Experimental results

| composition | elastic constant C14 [GPa], lab-measured |
|---|---|
| GaAsO4 (P3121) | 1.7 |
| CaMg(CO3)2 (R-3) | -21 |
| Te (P3221) | 12 |
| Al2O3 (R-3c) | 22.5 |
| Te (P3121) | 12.38 |